The accepted value for the band gap of CaIn2S4 is 1.98 eV. PuPt2In7 is metallic, so its band gap is 0 eV.